EuCuAs is a metal, with no bandgap.

Ba(CuSe)2 is known to have a bandgap of around 1.63 eV.